The valence and conduction bands of SmOCl are separated by 4.74 eV. How wide is the forbidden gap in SmHfO2N? It's 2.85 eV. SmSF possesses a forbidden gap of 2.53 eV. ReSi1.75 (E_g = 0.15 eV) is a narrow-gap material. For TiSi2, the forbidden gap is zero. CeCoSi3 is metallic, so its forbidden gap is 0 eV.